Experimental results

| compound | unit cell, lab-measured |
|---|---|
| MgFe2O4 (Fd-3m, nanostructure, 300 K) | a = 8.36 Å |